Na4MgSi2Se6's bandgap is approximately 2.85 eV.

Na2CuSbS3 exhibits a bandgap of approximately 1.8 eV.

$E_g$(Li0.2Na0.8AsSe2) = 1.57 eV.

The bandgap of sodium fluoride is around 11.5 eV.

The accepted value for the bandgap of NaAl(MoO4)2 is around 4.5 eV.

Cesium sodium iron chloride (Cs2NaFeCl6) exhibits a bandgap of 2.07 eV.